MgAlB4 is a metallic conductor, and has no bandgap. Zr3Au is a metal ($E_g$ = 0 eV). AuSn is a metal ($E_g$ = 0 eV). What is the bandgap of AuPb3? It has none, as it is a metal. La3Sb4Au3 has a bandgap of 0.15 eV. With a bandgap of about 2.24 eV, Cs3AuP2Se8 is a semiconductor.